Take the band gap of Tl2InGaTe4 to be approximately 0.88 eV.

In0.821Ga0.179As (Eg = 0.54 eV) is a semiconductor.

Copper gallium telluride (CuGaTe2) exhibits a band gap of 1.23 eV.

GaV has no band gap: it is a metal.